Measured properties

Task: give the experimental result for BaCdSbF (P4/nmm, 200 K).
Answer: unit cell a = 4.579 Å

Task: give the experimental result for Ce0.9908Pr0.0092O2 (Fm-3m, nanostructure).
Answer: unit cell a = 5.425 Å

Q: What unit cell has been measured for B6H6NO6 (P21/c)?
A: 9.01 Å³ per atom.

Q: What unit cell has been measured for ZrSe2 (P-3m1, monolayer, 1T, 4.5 K)?
A: a = 3.79 Å.

Task: give the experimental result for GdFeO3 (Pnma, powder).
Answer: unit cell a = 5.596 Å, b = 7.656 Å, c = 5.335 Å

Task: give the experimental result for Ge4Bi2Te7 (R3m, powder).
Answer: unit cell a = 4.264 Å

Q: What unit cell has been measured for In2O3 (Pbcn, powder)?
A: a = 7.929 Å, b = 5.482 Å, c = 5.59 Å.

Task: give the experimental result for Cu4As2O9 (P-1).
Answer: unit cell 12.00 Å³ per atom

Q: What unit cell has been measured for C11H15O3 (P21/c, 100 K)?
A: 8.81 Å³ per atom.

Task: give the experimental result for C3H3Br (P-1, 118 K).
Answer: unit cell 11.92 Å³ per atom

Q: What unit cell has been measured for Ti2O3 (R-3c, 298 K)?
A: a = 5.148 Å, c = 13.636 Å.

Task: give the experimental result for Li2CdSiO4 (Pnma).
Answer: unit cell a = 10.715 Å, b = 6.479 Å, c = 5.119 Å, 11.11 Å³ per atom

Task: give the experimental result for C2H9N11O8 (C2/c, 85 K).
Answer: unit cell a = 11.682 Å, b = 8.145 Å, c = 13.002 Å

Q: What unit cell has been measured for C6H7O2N3 (P21/c, 296 K)?
A: 9.44 Å³ per atom.

Task: give the experimental result for Am (P63/mmc).
Answer: unit cell a = 3.474 Å

Task: give the experimental result for Y2Ru2O7 (Fd-3m, powder).
Answer: unit cell a = 10.143 Å

Task: give the experimental result for C9H10N2O (P-1, 296 K).
Answer: unit cell 9.21 Å³ per atom

Task: give the experimental result for Ba3Ta2Zn0.333Cd0.667O9 (P-3m1).
Answer: unit cell a = 5.868 Å, c = 7.193 Å

Q: What unit cell has been measured for Sr3SnO (Pm-3m, cubic antiperovskite)?
A: a = 5.138 Å.

Task: give the experimental result for In2Te3 (F-43m).
Answer: unit cell a = 6.13 Å

Task: give the experimental result for ThPt2 (I4/mmm).
Answer: unit cell a = 4.157 Å, c = 14.368 Å

Q: What unit cell has been measured for LaCdAu (P-62m)?
A: a = 7.862 Å, c = 4.159 Å, 24.74 Å³ per atom.

Q: What unit cell has been measured for SrCdSiS4 (Ama2, orthorhombic layered, Ama2 setting, 293 K)?
A: a = 10.282 Å, b = 10.155 Å, c = 6.37 Å.

Q: What unit cell has been measured for Na2Si3H2O8 (P21/c)?
A: 12.32 Å³ per atom.